Experimental results

composition	value (lab-measured) [A^3]
MgTi2O5 (Cmcm): Volume of the conventional cell (four formula units) at a hydrostatic pressure of 7.51 GPa, down from 363.60 A^3 at zero pressure	348.73